| Material | Band gap (eV) |
|---|---|
| AlP | 2.45 |
| Y3Sc2Al3O12 | 6.0 |
| LaAl3Au | 0 |
| TaAl3 | 0 |